| Crystal | E_g (eV) |
|---|---|
| C₅H₆IN₃O₂ | 2.53 |
| RbPb₂Br₄I | 2.94 |
| germanium(II) iodide (GeI₂) | 2.59 |
| cesium iodide | 6.2 |
| Cs₂NaScI₆ | 3.1 |
| Hg₃AsSe₄I | 2.13 |